| Material | Energy gap (eV) |
|---|---|
| KSmGeSe4 | 2.2 |
| samarium niobate | 4.95 |
| samarium sesquitelluride (Sm2Te3) | 0.7 |
| SmPt3Si | 0 |
| K2HgSnSe4 | 2.01 |
| tritin tetroxide | 2.9 |